The accepted value for the energy gap of CuNb3O8 is 1.3 eV.

For Na2H3C3N3O4, $E_g$ = 5.06 eV.

SnWO4 (α) is known to have an energy gap of 1.7 eV.

Take the energy gap of calcium titanium trioxide to be around 3.5 eV.

What is the energy gap of NaSc(SeO3)2? It is 5.5 eV.

The conduction band of yttrium(III) phosphate (YPO4) lies around 8.1 eV above its valence band.

Take the energy gap of lanthanum(III) molybdate to be 3.6 eV.

CBTi (CaBi4Ti4O15) is a wide-gap material with an energy gap of around 3.36 eV.

Sr2ScO3F is characterized by an energy gap of 5.38 eV.

The energy gap in Ba3GeO amounts to around 0.58 eV.